Laboratory data

## NiS (P63/mmc): Approximate number of holes that each Ni vacancy adds, as an acceptor, in the low-temperature antiferromagnetic phase of NiAs-type NiS. The hole density rises in proportion to the vacancy density
Lab-measured results
value: 2 holes per Ni vacancy